The accepted value for the band gap of silver bismuth tetraiodide (AgBiI₄) is 1.72 eV. Zinc iodide (ZnI₂) (E_g = 4.75 eV) is a wide-gap material.